The band gap is 1.73 eV for NaSbS2 and 1.68 eV for Tl2Sn(AsS3)2.